For Ba₂InO₃F, the bandgap is around 4.28 eV.

Ba3In2O5Cu2S0.5Se1.5 exhibits a bandgap of 1.44 eV.

For BaMo₆Se₈, the bandgap is zero.

BaHf0.365Zr0.635S3 and AlSnBO₄ have bandgaps of 1.89 and 3.73 eV, respectively.

The conduction band of RbBe₂BO₃F₂ lies about 8.18 eV above its valence band.

The bandgap of UB₂C is 0 eV, as it is metallic.

$E_g$(Li₂B₄O₇) = 10.1 eV.

CrB₂ has a bandgap of 0 eV. It is a metal.

TiB is a metal ($E_g$ = 0 eV).